Band gap
- CsTi0.5W1.5O6: 3.5 eV
- CsHf0.5W1.5O6: 3.5 eV
- CsZn0.25W1.75O6: 3.5 eV
- La3WO6Cl3: 3.84 eV
- NaLa(WO4)2: 4.07 eV
- tungsten diselenide (WSe2): 1.2 eV
- sodium tetratungstate (Na2W4O13): 3.1 eV
- Bi2W2O9: 3.0 eV
- CsIn0.33W1.67O6: 3.5 eV
- tungsten diphosphide (WP2): 0 eV